The accepted value for the band gap of Cs2KBiCl6 is 3.35 eV. Another example is SrBi2O6, with a band gap of about 1.93 eV.